Eg(MnO2 (β)) = 0.26 eV. AgIO3 has a wider band gap (3.4 eV) than CdO (0.84 eV). With a band gap of 4.84 eV, RbH3(SeO3)2 is a wide-gap material. Another example is YbV2BiO8, with a band gap of 2.6 eV. Eg(Bi2Fe4O9) = 2.1 eV.